With a bandgap of around 3.47 eV, B₁₂As₂ is a wide-gap material. With a bandgap of 1.82 eV, boron monoarsenide (BAs) is a semiconductor. CeNiAsO has no bandgap: it is a metal. Cobalt diarsenide is a narrow-gap material. Its bandgap is 0.35 eV. Take the bandgap of Ga0.25Al0.75As to be about 2.0 eV. What is the bandgap of thallium arsenic selenide? It is approximately 1.3 eV. The valence and conduction bands of Ba₂AsSbSe₅ are separated by about 1.43 eV. With a bandgap of about 1.06 eV, LiAsSe₂ is a semiconductor. AsP possesses a bandgap of 0.23 eV. RuAsS is a semiconductor. Its bandgap is approximately 1.2 eV.